Table 2. Gap of some solids
Material	E_g (eV)
Pb3Yb	0
PbClF	5.2
KPbBiSe3	0.58
RbPb2Br5	3.51